Values from experiment

By experiment, one obtains for TiO2 (P42/mnm, powder, rutile, in the basal plane, 300 to 1373 K) a linear thermal expansion coefficient of 8.73 10⁻⁶/K.
By experiment, one obtains for BaCN2 (I4/mcm, tetragonal, along c, 290 K) a linear thermal expansion coefficient of 23 10⁻⁶/K.